| Compound | Band gap (eV) |
|---|---|
| K₂TiCu₂S₄ | 2.04 |
| barium copper sulfide fluoride | 3.2 |